Some typical values of the band gap are 2.41 eV for Rb2MnP2Se6, 3.47 eV for MnGa2S4, 0 eV for UMn2Ge2 and 1.4 eV for La2MnNiO6.